The band gap is 3.43 eV for LiMgVO₄, 3.8 eV for Ba₃(VO₄)₂, 3.15 eV for Sr₂GeGa₂S₆O and 2.4 eV for TaON (P21/c).